Bi₄BrI₃O₄ is known to have a band gap of 1.78 eV. What is the band gap of PbI₂? It is around 2.32 eV. LiI has a band gap of 6.1 eV. Fe(IO₃)₃ is a semiconductor. Its band gap is around 2.1 eV.